Experimental results

composition	unit cell (measured)
AuF5 (Pnma)	a = 9.366 Å, b = 15.052 Å, c = 4.84 Å, 14.22 Å³ per atom
NbPt2 (Immm)	a = 2.801 Å, b = 3.951 Å, c = 8.459 Å, 15.60 Å³ per atom
NaCrSi2O6 (C2/c, 297 K)	10.50 Å³ per atom
DyBrO (P4/nmm, powder)	a = 3.845 Å